The forbidden gap is 4.79 eV for Al0.2Ga1.8O3, 1.96 eV for Ga0.997B0.003Se, 2.73 eV for InGaS3, 0 eV for LuGa5Co, 1.02 eV for CuIn0.88Ga0.12Se2, 4.6 eV for Ge0.969Ga0.026Mo0.005O2, 2.1 eV for CuGa0.3Al0.7O2, 2.46 eV for Fe1.4Ga0.6O3, 0.47 eV for In0.91Ga0.09As and 1.77 eV for GaSe0.32Te0.68.